BaCo2Al9 is a metal (E_g = 0 eV).

What is the gap of NdAl4Ge2Au? It has none, as it is a metal.

The gap of AlP is 2.45 eV.

V2AlC is a metal, with no gap.